Laboratory data

[lab-measured] BAs (F-43m, 295 K): thermal conductivity of the isotopically enriched crystal = 1180 W/(m K)